Au (Fm-3m, face-centred cubic, 300 K) | measured | linear thermal expansion coefficient 14 10⁻⁶/K
KZnF3 (Pm-3m, 295 K) | measured | linear thermal expansion coefficient 15 10⁻⁶/K